Measured properties

- LiY0.99Ho0.01F4 (I41/a, doped, scheelite): splitting of 5I6 doublet Gamma34 at 8783 cm-1 per uniaxial stress in (001) plane, 30.7 deg from a axis: value (measured) 2.2 cm-1/100MPa